The conduction band of Ca2CdP2 lies around 1.98 eV above its valence band. Cu3PSe4 has a 1.35 eV band gap. MnP is metallic, so its band gap is 0 eV. How wide is the band gap in Al0.25Ga0.25In0.5P? It's approximately 2.25 eV. What is the band gap of CaPd2P2? It has none, as it is a metal. Ni2P is a metallic conductor, and has no band gap. For LaZnPO, the band gap is approximately 1.5 eV. CeZn3P3 has a 0.37 eV band gap. What is the band gap of GaP0.2As0.8? It is 1.65 eV. CuP2 has a band gap of around 1.55 eV.